Take the bandgap of Li3N to be 2.2 eV. Li2Ti6O13 exhibits a bandgap of 3.52 eV. Li2Pt3B is a metal (Eg = 0 eV). Li0.062Ni0.938O has a wider bandgap (3.89 eV) than LiZnPS4 (3.38 eV). Take the bandgap of Li2TeS3 to be 1.95 eV. Take the bandgap of LiMgP to be 2.43 eV. What is the bandgap of LiSrAlF6? It is 10.4 eV. Eg(LiNb3O8) = 3.71 eV. LiMn2O4 has a bandgap of 1.2 eV.